Zn₃Pb₃TeP₂O₁₄
Gap: 4.9 eV

As0.19P0.81
Gap: 0.2 eV

AgZnPS₄
Gap: 2.76 eV

TlBiP₂Se₆
Gap: 1.23 eV

P (black)
Gap: 0.3 eV

P₂Pd₃S₈
Gap: 2.12 eV